LaOMnAs's band gap is approximately 1.07 eV. The band gap of LaMg2 is 0 eV, as it is metallic.